C7H8N2O2 possesses a band gap of 2.49 eV.

For aluminium nitride (AlN), the band gap is around 6.2 eV.

The band gap is 3.5 eV in copper(I) thiocyanate (CuSCN), against 1.97 eV in BaZrN2.

C14H14N2O2 has a wider band gap (2.5 eV) than tritin tetranitride (1.55 eV).